| Material | Band gap (eV) |
|---|---|
| iron diarsenide | 0.2 |
| scandium monoarsenide (ScAs) | 0 |
| BaPd2As2 | 0 |
| Cs3BAs2 | 1.8 |